| Crystal | Eg (eV) |
|---|---|
| K2Fe4O7 | 1.44 |
| Ba3FeS4Cl | 1.65 |
| SrFe2P2 | 0 |
| PrFeO3 | 1.99 |
| KFe2As2 | 0 |
| KCa2Fe4As4F2 | 0 |